Measured properties

- BeSe (F-43m): Pressure at which BeSe changes from zinc blende (B3) to the NiAs structure (B8, P63/mmc) on compression; the transition is first order and reversible, uncertainty ±5 GPa: value (lab-measured) 56 GPa
- SnTe (Fm-3m, 295 K): Approximate pressure at which rock-salt SnTe transforms to orthorhombic phases (coexisting Cmcm and Pnma) on quasihydrostatic compression at room temperature: value (lab-measured) 3 GPa
- H2O (I41/amd): Pressure of the metastable zero-temperature equilibrium above which ice VIII (I41/amd) is more stable than hexagonal ice; derived from experiments on proton-disordered ice Ih, which the source uses as the reference for the Cmc21 ice XI to ice VIII transition: value (lab-measured) 0.4 GPa
- NaHO (P21/m): Zero-pressure bulk modulus K0 of NaOH in its high-pressure phase V (the Pbcm form), from an equation-of-state fit; the value for that phase itself, not a difference from the P21/m phase: value (lab-measured) 29.7 GPa
- SnO2 (P42/mnm): Critical pressure at which rutile SnO2 changes on compression to the CaCl2-type (Pnnm) structure, from the Raman soft mode: value (lab-measured) 14.8 GPa
- BaFe2As2 (I4/mmm, powder, tetragonal to collapsed tetragonal, 300 K): tetragonal to collapsed tetragonal, midpoint of hysteresis loop: value (lab-measured) 26 GPa
- TaPbSe2 (P-6m2, 295 K): Hydrostatic pressure at which the ambient P-6m2 phase of PbTaSe2 undergoes a first-order structural transition near room temperature, to a phase of shorter c and slightly smaller volume, approximate: value (lab-measured) 0.12 GPa
- Ca2N (R-3m, powder, 295 K): Pressure at which layered R-3m Ca2N transforms, on compression at room temperature, to a phase assigned as cubic Fd-3m: value (lab-measured) 5 GPa
- InTe (I4/mcm): Approximate pressure at which the linewidths of the A1g and Eg Raman modes of tetragonal InTe show an anomaly on compression, assigned to an isostructural electronic transition: value (lab-measured) 3.6 GPa
- YbPd2Si2 (I4/mmm, ceramic, tetragonal ThCr2Si2-type): gradual Yb valence transition toward 3+, inflection of valence-pressure curve: value (lab-measured) 5.3 GPa
- CuSbS2 (Pnma): Hydrostatic pressure above which orthorhombic Pnma CuSbS2 transforms reversibly to a monoclinic P21 structure, with a 2.2% contraction of the cell volume: value (lab-measured) 11 GPa
- Tb2O3 (C2/m, powder, B-type monoclinic, 300 K): B-type to A-type, upstroke: value (lab-measured) 12 GPa
- WS2 (P63/mmc, powder): Zero-pressure isothermal bulk modulus K0 = -V dP/dV of WS2, from a third-order Birch-Murnaghan fit (K0' = 9.0) to room-temperature volumes up to 25.5 GPa; compressed without a pressure medium, so not strictly hydrostatic; uncertainty 1 GPa: value (lab-measured) 61 GPa
- Ag2Te (P21/c, powder): Hydrostatic pressure at which the monoclinic P21/c structure begins to turn, reversibly, into orthorhombic Cmca at room temperature: value (lab-measured) 2.2 GPa
- SmAlO3 (Pnma, powder, orthorhombic perovskite to rhombohedral perovskite): orthorhombic to R-3c: value (lab-measured) 10 GPa
- LuFe4Ge2 (Pnnm, AFM1 to AFM2, 0 K): suppression of AFM1 phase to zero temperature: value (lab-measured) 1.8 GPa